The energy gap in Cs₂AgBr₂I amounts to 3.53 eV.

CsHgYSe₃ is a semiconductor with an energy gap of approximately 2.54 eV.

CsSn0.66Ge0.34Br3 and Cs₂MgGe₃Se₈ have energy gaps of 1.9 and 2.04 eV, respectively.